| Material | $E_g$ (eV) |
|---|---|
| Mo6I2S6 | 0 |
| Li2SrSiS4 | 3.94 |
| GeSnS3 | 2.23 |
| La5Cu6.33O4S7 | 2.0 |
| Zr2SC | 0 |
| La3GaS5O | 2.3 |
| PbSnS2 | 1.05 |
| Na6Cd7S10 | 2.62 |
| RbBiGeS4 | 2.23 |
| BiSI | 1.63 |